Values from experiment

compound	unit cell (experimental)
Fe0.8Co0.2B (Pnma)	a = 5.471 Å, b = 2.956 Å, c = 4.045 Å
TlInAs2O7 (P-1)	a = 7.827 Å, b = 8.625 Å, c = 10.494 Å